The valence and conduction bands of Nd₃WO₆Cl₃ are separated by about 3.66 eV.

For silver chloride, E_g = 3.2 eV.

Cs3Bi2Br6.75Cl2.25 possesses a band gap of about 2.67 eV.

The conduction band of plumbous chloride lies 4.88 eV above its valence band.

Going from CsPbBr0.9Cl2.1 to tin(II) chloride, the band gap rises from 2.72 eV to 3.9 eV.